Laboratory data

Sb2Se3 (Pnma, film, orthorhombic, optical absorption, 300 K) | lab-measured | smallest direct gap 1.28 eV
CuSbS2 (Pnma, powder, orthorhombic chalcostibite, UV-VIS-NIR diffuse reflectance) | lab-measured | smallest direct gap 1.41 eV
Si0.046Ge0.945Sn0.009 (Fd-3m, diamond-type random alloy, photoreflectance, 300 K) | lab-measured | smallest direct gap 0.94 eV
Cu2S (P21/c, nanostructure, monoclinic low chalcocite, UV-visible reflectance) | lab-measured | smallest direct gap 1.47 eV
EuPrCuSe3 (Pnma, diffuse reflectance) | lab-measured | smallest direct gap 1.97 eV
SnS2 (P-3m1, optical measurement) | lab-measured | smallest direct gap 2.88 eV
GaSe (P-6m2, 2H epsilon layered hexagonal, optical absorption, 300 K) | lab-measured | smallest direct gap 2.02 eV
In6Se7 (P21/m, microthermoreflectance, 300 K) | lab-measured | smallest direct gap 0.77 eV